The conduction band of Ba4Ge3S9Cl2 lies 2.91 eV above its valence band.

CsCl possesses a band gap of about 8.3 eV.

Ba2B5O9Cl is known to have a band gap of 6.56 eV.

The band gap in CoCl2 amounts to about 3.35 eV.

Consider Rb2SnCl6, which has a band gap of 4.42 eV.

For Nd3WO6Cl3, the band gap is 3.66 eV.